rhenium sulfide selenide
Band-gap energy: 1.39 eV

HfRe2
Band-gap energy: 0 eV